Values from experiment

When NaCr(SiO3)2 (C2/c, powder, 10 K) is measured, the unit cell is a = 9.57 Å, b = 8.7 Å, c = 5.26 Å. Researchers measured Th2Au (I4/mcm) and found that its unit cell is a = 7.42 Å, c = 5.95 Å. Researchers measured HoCuSi (P63/mmc) and found that its unit cell is a = 4.14 Å, c = 7.36 Å, 18.2 Å³ per atom. When Ti2.604Al1.344Ni0.056 (P63/mmc) is measured, the unit cell is a = 5.78 Å, c = 4.65 Å. When LiTiSe2 (P-3m1, powder) is measured, the unit cell is a = 3.64 Å, c = 6.45 Å. When Zr0.9608Sc0.0392O1.9804 (P42/nmc, nanostructure) is measured, the unit cell is c = 5.17 Å. Researchers measured NaH10C5SO5F3 (P21/c, 173 K) and found that its unit cell is 11.0 Å³ per atom. When NaVH2I2O9 (P21, 293 K) is measured, the unit cell is 13.6 Å³ per atom. Researchers measured CsIn3 (I-4m2) and found that its unit cell is a = 7.05 Å, c = 16.8 Å, 34.8 Å³ per atom. When BaSi2 (P-3m1, polycrystal) is measured, the unit cell is a = 4.06 Å, c = 5.29 Å. When K2LiBO3 (C2) is measured, the unit cell is 13.7 Å³ per atom. When C10H10Cl2HgN6O2 (P-1, 298 K) is measured, the unit cell is a = 3.85 Å, b = 6.42 Å, c = 14.85 Å. Researchers measured C9H10NSe (P-1, 296 K) and found that its unit cell is 10.3 Å³ per atom. Researchers measured C4H4O2 (P21, 298 K) and found that its unit cell is a = 3.94 Å, b = 7.11 Å, c = 7.88 Å. Researchers measured KHgAs (P63/mmc) and found that its unit cell is c = 9.99 Å. When C8H7N3O4 (P-1, 296 K) is measured, the unit cell is 9.8 Å³ per atom. Researchers measured La0.96Sr0.04GaO3 (Pnma) and found that its unit cell is a = 5.49 Å. When NdLiGe2 (Pnma, 200 K) is measured, the unit cell is c = 10.64 Å. When RbC2N3 (Pbcm, powder) is measured, the unit cell is a = 8.56 Å, b = 6.62 Å, c = 7.65 Å. When C3H13O5N2S (P-1, 150 K) is measured, the unit cell is 8.4 Å³ per atom. Researchers measured BaAgP (P63/mmc) and found that its unit cell is a = 4.5 Å, c = 8.83 Å, 25.8 Å³ per atom. Researchers measured MgV2O4 (F-43m, powder, cubic distorted spinel, 300 K) and found that its unit cell is a = 8.42 Å. When NpP (Fm-3m, 300 K) is measured, the unit cell is a = 5.62 Å. When PbFeO3 (Cmcm, powder, charge-ordered orthorhombic perovskite superstructure, 300 K) is measured, the unit cell is a = 7.9 Å, b = 23.47 Å, c = 7.73 Å.